The band gap is 0.88 eV for Cu3AsSe4 (I-42m), 2.3 eV for copper tungstate, 1.8 eV for Na2CuSbS3 and 1.33 eV for CuBiSeCl2.